[measured] CeRuSi3 (I4mm, at low temperatures, from the heat capacity, on a polycrystal): Sommerfeld coefficient = 62.5 mJ/(mol K²)